Reported measurements

formula, source, value [at.%]
"ZnO (P63mc, film): Approximate solubility limit of Mo in wurtzite ZnO films, the Mo content above which further Mo is thought to form separate molybdenum oxide instead of entering the lattice", experimental, 1
"AlNi (Pm-3m, polycrystal, 1573 K): Solid solubility limit of Re in stoichiometric B2 NiAl (quasi-binary NiAl-Re section, in equilibrium with Re metal) at 1300 degC, in at.% of all atoms", experimental, 0.2
"Co3Mo (P63/mmc, 1273 K): Solid solubility limit of Nb in D019 Co3Mo at 1273 K, in at.% of all atoms (equilibrium limit against the neighbouring Co-Nb-Mo phases; a solubility, not an enthalpy)", experimental, 6.2